The gap of La2MnNiO6 is around 1.4 eV. Pt0.5Ni0.5 is a metal, with no gap. Ni0.5Zn0.5Fe2O4 is a semiconductor. Its gap is 2.02 eV. The gap in NiS amounts to approximately 0.15 eV. Sc6NiTe2 is metallic, so its gap is 0 eV. ScNiSb has a 0.38 eV gap.